Ba2ThCu2S5 exhibits a band gap of approximately 1.86 eV.

ThPd2B2C has no band gap: it is a metal.

What is the band gap of AlTh2? It has none, as it is a metal.

Thorium nitride chloride is characterized by a band gap of 3.79 eV.

KThCuS3 possesses a band gap of 2.95 eV.

What is the band gap of Rh3Th7? It has none, as it is a metal.